[measured] BaFeO3 (Pm-3m, powder, 4.2 K): Applied magnetic field that turns the zero-field A-type helical spin order of cubic BaFeO3 into ferromagnetic order (Fe spins parallel), at 4.2 K and ambient pressure: value = 0.3 T